Experiments find that Mn0.42Fe1.58AlB2 (Cmmm) has a unit cell of a = 2.929 Å, b = 11.031 Å, c = 2.886 Å.
Experiments find that CaTiSiO5 (P21/c) has a unit cell of b = 8.71 Å.
Experiments find that Eu3GeO (Pnma, 100 K) has a unit cell of a = 7.045 Å, b = 9.963 Å, c = 7.045 Å.
Experiment gives BaBiO3 (C2/m) a unit cell of 16.51 Å³ per atom.
Experiment gives Co0.4Fe0.6Ge (P213, film) a unit cell of a = 4.67 Å.
Experiment gives LuCu5 (F-43m, powder) a unit cell of a = 6.97 Å.
Experiments find that Li4Sr3Si2N6 (C2/m, 200 K) has a unit cell of c = 6.22 Å.
Experiments find that RbCr4BiO14 (P21/c) has a unit cell of 15.68 Å³ per atom.